With a band gap of 0.87 eV, Ca3SiO is a semiconductor.

The valence and conduction bands of rubidium calcium fluoride (RbCaF3) are separated by 10.9 eV.

It takes 1.19 eV to lift an electron across the band gap of Li3CaMnN3.

With a band gap of 3.4 eV, CaLa2Ti3O10 is a wide-gap material.